When Al2O3 (R-3c, at 2,327 K) is measured, the heat of fusion is 111.3 kJ/mol. Researchers measured Ca (Im-3m) and found that its heat of fusion is 8.54 kJ/mol. Researchers measured SrTiO3 (Pm-3m, give or take 5, at 2,352 K, by differential thermal analysis, on a single crystal) and found that its heat of fusion is 120 kJ/mol. Researchers measured PbMoO4 (I41/a, at 1,338 K, by differential scanning calorimetry, on a powder) and found that its heat of fusion is 62.28 kJ/mol. When CH2O (Pna21) is measured, the heat of fusion is 5.76 kJ/mol.